Band gap
- Cd0.908Zn0.092Te: 1.56 eV
- SnSe0.9Te0.1: 0.76 eV
- Li₂ZrTeO₆: 4.06 eV
- BaZn(TeO₃)Cl₂: 4.48 eV
- Bi1.5Sb0.5Te1.7Se1.3: 0.24 eV
- RuSb₂Te: 1.2 eV
- tellurium: 0.33 eV
- CsZnHoTe₃: 2.12 eV
- AgIn₅Te₈ (alloy): 0.99 eV
- cadmium telluromolybdate: 3.59 eV